Rb₂PdC₂
Band gap: 2.77 eV

P₃Pd₇
Band gap: 0 eV

Pm
Band gap: 0 eV

PrRu₄As₁₂
Band gap: 0 eV

PrLuSe₃
Band gap: 1.56 eV

PrPt₂B₂C
Band gap: 0 eV

PrMnO₃
Band gap: 1.0 eV

Pr₅Si₃
Band gap: 0 eV

praseodymium scandate
Band gap: 4.74 eV

praseodymium monosilicide
Band gap: 0 eV